Table 2. Bandgap of some solids
Material	Eg (eV)
ZnMoO₄	3.22
LuFeO₃	2.06
OsAs₂	0.9
LaOs₄As₁₂	0
Be₅Os	0
Os	0